CH₄N₂O is known to have a band gap of about 6.18 eV. What is the band gap of YPt₂B₂C? It has none, as it is a metal.